Values from experiment

formula, source, magnetic order
"Sr3ZnIrO6 (R-3c, non-collinear, with k = (0, 1/2, 1), at 1.5 K, by neutron diffraction, on a powder)", measured, antiferromagnetic
"BaMn2O3 (Immm, at 3 K, by neutron diffraction, on a powder)", measured, antiferromagnetic
"SrCo2As2 (I4/mmm, down to 0.05 K, by nuclear magnetic resonance, on a single crystal)", measured, none
"CrAu4 (I4/m, with ferromagnetic chains coupled antiferromagnetically)", measured, antiferromagnetic
"CePdAl3 (Cmcm, orthorhombic, 2.4 K)", measured, antiferromagnetic
"CsMnCl3 (R-3m, in a G-type pattern, by neutron diffraction, on a powder, at low temperature)", measured, antiferromagnetic
"CeRu4Sn6 (I-42m, down to 0.05 K, by muon spin relaxation)", measured, none
"GdMn2O5 (Pbam, of the Mn moments, collinear, doubling the 7.4 Å axis, for Mn)", measured, antiferromagnetic
"CuH4Cl2O2 (Pmna, by magnetic susceptibility, on a powder, at low temperature)", measured, antiferromagnetic
"NaVGe2O6 (C2/c, down to 2.5 K, by magnetic susceptibility and NMR, on a powder)", measured, antiferromagnetic
"PrLuSe3 (Cmcm, down to 2 K, by magnetic susceptibility, on a powder)", measured, none
CeRuSi3 (I4mm), measured, none
"RbMnAs (P4/nmm, with a magnetic cell doubled along c, by neutron diffraction)", measured, antiferromagnetic
"VCl2 (P-3m1, in a 120° pattern, by neutron scattering, at low temperature)", measured, antiferromagnetic
"Ba3CoTa2O9 (P-3m1, powder, hexagonal (trigonal) triple perovskite)", measured, antiferromagnetic
"FeTe (P4/nmm, bicollinear, in a monoclinic phase that forms on cooling, by neutron diffraction, on single crystals of Fe₁.₀₆Te, at low temperature)", measured, antiferromagnetic
"C2OsU2 (I4/mmm, down to 2 K, by magnetic susceptibility)", measured, none
Al2Pd5U (I4/mmm), measured, none
"ErFe4Ge2 (P42/mnm, with an orthorhombic distortion of the tetragonal lattice, at 1.5 K, by neutron diffraction, on a polycrystal)", measured, antiferromagnetic
GaFe3 (Fm-3m), measured, ferromagnetic
MnReO4 (P2/c), measured, antiferromagnetic
"Fe5Si3 (P63/mcm, on a rapidly quenched bulk sample)", measured, ferromagnetic
"BaNiO3 (P63/mmc, down to 1.8 K, by magnetisation measurements, on crystals annealed in oxygen)", measured, none
CrO6TeY (P-31c), measured, antiferromagnetic